Rb3UC4O16 (P-1, 100 K) | lab-measured | unit cell 16.1 Å³ per atom